$E_g$(niobium pentoxide (Nb2O5)) = 3.4 eV. For Nb2AlC, the band gap is zero.